H2
Band gap: 15.0 eV

C7H8N2O2
Band gap: 2.49 eV

C4H10N2O4
Band gap: 5.1 eV

C16H22Cl6F2N2Sn
Band gap: 4.24 eV